The accepted value for the band gap of Cs2SnCl4.86Br1.14 is 4.03 eV.

Cs₂AgTlCl₆ has a band gap of 1.96 eV.

Take the band gap of Cs₃Cu₂I₅ to be approximately 3.8 eV.

The band gap of CsSc(SeO₃)₂ is about 5.2 eV.

The band gap is 4.33 eV in Cs₃ZnI₅, against 4.1 eV in CsPb2Cl3.57Br1.43.